For Eu(CdP)2, the forbidden gap is about 1.23 eV.

Eu3In2P4 is a semiconductor whose forbidden gap is around 0.5 eV.

NaEr(MoO4)2 is a wide-gap material with a forbidden gap of 3.69 eV.

MgEr2S4's forbidden gap is 2.38 eV.